| Crystal | Band gap (eV) |
|---|---|
| Na6ZnS4 | 3.47 |
| NaIn0.9Fe0.1O2 | 2.8 |
| BiNa | 0 |
| NaZrCuSe3 | 1.0 |